Energy gap
- TaCuS3: 1.24 eV
- Ta3Al: 0 eV
- Ta3Pt: 0 eV
- Li2SrTa2O7: 3.9 eV